Band gap
- Nb₃Ge: 0 eV
- MgNb₂O₆: 4.2 eV
- Ba0.4Sr0.6Nb2O6: 3.35 eV
- NbO₂: 0.88 eV